Some typical values of the energy gap are 3.1 eV for Na2ZnSnS4, 2.15 eV for CsCuTeS3, 0 eV for Ti2CuS4 and 1.73 eV for Hf3SeS5.